| Material | $E_g$ (eV) |
|---|---|
| In0.821Ga0.179As | 0.54 |
| NaAsS2 | 2.23 |
| TiAs | 0 |
| Ga0.938In0.062As0.059Sb0.941 | 0.64 |
| KFe2As2 | 0 |
| FeAsSe | 0.6 |